Experimental results

- CoPt3 (Pm-3m, polycrystal, 5 K): Ferromagnetic moment at 5 K and 5 T of Cu3Au-ordered CoPt3 with half of the Co replaced by Cu, per CuCoPt6 unit (8 atoms, one Co atom, i.e. two Co0.5Cu0.5Pt3 formula units): value (lab-measured) 2.8 muB per CuCoPt6